| Crystal | E_g (eV) |
|---|---|
| LiLa₃SnS₇ | 2.4 |
| LaSO | 2.56 |
| lanthanum tristannide | 0 |
| LaPt₂ | 0 |
| LaTmS₃ | 1.6 |
| La₂CuSbS₅ | 2.06 |